Band gap
- thallium arsenic selenide (Tl3AsSe3): 1.3 eV
- Ga0.917In0.083As0.079Sb0.921: 0.62 eV
- Cs2SnAs2Se9: 1.45 eV
- B12As2: 3.47 eV